The band gap of CeCo12B6 is 0 eV, as it is metallic.

What is the band gap of BaB2O4? It is 6.2 eV.

For Cr2B, the band gap is zero.

The band gap of B12Y is 0 eV, as it is metallic.

La3Ru8B6 is metallic, so its band gap is 0 eV.

BN (hexagonal) has a band gap of approximately 5.96 eV.